Table 4. Energy gap of some solids
Material	E_g (eV)
zinc cyanamide (ZnCN₂)	4.32
ZnHg₃S₂Cl₄	2.65
zinc rhodium oxide (ZnRh₂O₄)	2.2
BaHf0.64Zr0.36S3	1.96
OV₃Zr₃	0
Zr₃Tl	0
BaHf0.45Zr0.55S3	1.88
BaHf0.331Zr0.669S3	1.88
ZrNi₂Sn	0
Tc₂Zr	0